It takes 1.98 eV to lift an electron across the band gap of Cu2ZnSn0.3Ge0.7S4.

How wide is the band gap in KInSnS4? It's 2.3 eV.

ErMn6Sn6 is metallic, so its band gap is 0 eV.

For MgSrSnSe4, the band gap is 1.8 eV.

PdSn is a metallic conductor, and has no band gap.

With a band gap of about 3.5 eV, zinc tin trioxide (ZnSnO3) is a wide-gap material.